Table 7. Band gap of some solids
Material	$E_g$ (eV)
gallium orthotantalate (GaTaO4)	4.61
Mn2Ga2S5	1.58